Another example is CoGeTe, with a forbidden gap of 0.6 eV. For Tm(FeGe)2, the forbidden gap is zero. It takes 0.25 eV to lift an electron across the forbidden gap of Pb0.97Ge0.03Se. Lu(FeGe)2 is a metallic conductor, and has no forbidden gap. The accepted value for the forbidden gap of Cd4GeS6 is 2.52 eV. The valence and conduction bands of GePb4Se5 are separated by 0.35 eV. What is the forbidden gap of URhGe? It has none, as it is a metal. CeNiGe3 has a forbidden gap of 0 eV. It is a metal. With a forbidden gap of approximately 2.54 eV, Li2EuGeS4 is a semiconductor. The forbidden gap in Ge8Sb2Te11 amounts to 0.58 eV.